Reported measurements

Measurements on HBO2 (P-43n, powder, at 589 nm) yield a refractive index of 1.616.
Measurements on AlN (P63mc, film, 100 nm, at 632 nm, hexagonal wurtzite) yield a refractive index of 2.05.